Some typical values of the forbidden gap are 1.69 eV for Cu₂PbSiS₄ and 3.2 eV for Cu₂PHO₅.